The gap of CsZnPrTe₃ (2.12 eV) is narrower than that of Cs3Bi0.96Sb1.04Br9 (2.47 eV).